| Compound | Band gap (eV) |
|---|---|
| Cu3O4V | 1.17 |
| VRu | 0 |
| Lu0.5Tb0.5VO4 | 3.0 |
| calcium pyrovanadate | 2.67 |